The band gap is 1.1 eV for iridium diphosphide, 1.99 eV for Li3InP2, 1.37 eV for Na3InP2, 4.3 eV for Te2P2O9, 0.17 eV for As0.72P0.28 and 3.88 eV for Li6PS5Cl.